Researchers measured ScCo3B2 (P6/mmm) and found that its unit cell is a = 4.889 Å, c = 2.977 Å, 10.27 Å³ per atom.
When Zn11Co2 (I-43m, 296 K) is measured, the unit cell is a = 8.965 Å, 13.86 Å³ per atom.
When BaIr2B2 (I4/mmm) is measured, the unit cell is c = 11.407 Å.
When Cs3Hg20 (Pm-3n) is measured, the unit cell is a = 10.913 Å, 28.25 Å³ per atom.